Going from SrLa2Ti3O10 to Sr2Ni0.8Zn0.2TeO6, the band gap rises from 3.14 eV to 3.76 eV. The conduction band of Ba0.4Sr0.6Nb2O6 lies approximately 3.35 eV above its valence band. Sr is a metallic conductor, and has no band gap.